## LaTaO4 (P21/c, ceramic, monoclinic P21/c, 303 K)
Experimental results
unit cell: a = 7.63 Å, b = 5.579 Å, c = 7.822 Å

## U2SN2O10 (Cmce)
Experimental results
unit cell: a = 14.252 Å, b = 8.775 Å, c = 17.186 Å, 17.91 Å³ per atom